[experimental] USi2Ir2 (P4/nmm, down to 1.8 K, from susceptibility and heat capacity, on a single crystal): magnetic order = antiferromagnetic
[experimental] Na2Cu2Si4O11 (P-1, with a singlet ground state, at a low temperature, by magnetic susceptibility and specific heat): magnetic order = none